Mg₂PN₃ is known to have a bandgap of 5.0 eV.

With a bandgap of 0.9 eV, CuGe₂P₃ is a semiconductor.

The bandgap of Cs₂MnP₂Se₆ is about 2.19 eV.

Another example is Cs₄GeP₄Se₁₂, with a bandgap of 2.0 eV.

Li₆PS₅Cl has a wider bandgap (3.88 eV) than ZnP₂ (P41212) (2.21 eV).

The bandgap in RbPbPSe₄ amounts to around 2.07 eV.

The bandgap in P₂Pd₃S₈ amounts to 2.12 eV.

Li₃AlP₂ is a semiconductor. Its bandgap is 2.75 eV.

P₃Pd₇ has no bandgap: it is a metal.